TmSbPd
Band gap: 0.09 eV

LaPd3
Band gap: 0 eV

palladium silicide
Band gap: 0 eV

CePd2In
Band gap: 0 eV

CePdAl3
Band gap: 0 eV

palladium monoselenide
Band gap: 0.2 eV

PdTh2
Band gap: 0 eV

La3Pd4Ge4
Band gap: 0 eV

AsPd2
Band gap: 0 eV

P2Pd3S8
Band gap: 2.12 eV